The energy gap of Si6O3H6 (2.6 eV) is narrower than that of DyOBr (5.41 eV). BaTeH2(OF2)2 is an insulator. Its energy gap is approximately 5.9 eV. Consider La2NiO4, which has an energy gap of 4.0 eV.